| Compound | Energy gap (eV) |
|---|---|
| UCu₂Si₂ | 0 |
| U₃Ni₃Sb₄ | 0.27 |
| URu₂Si₂ | 0 |
| FeGa₅U | 0 |
| U₂Pd₂In | 0 |
| U₃Sb₄Co₃ | 0 |
| UPd₂Sn | 0 |
| UAl₃Ni₂ | 0 |
| U₃Si | 0 |
| MnU₆ | 0 |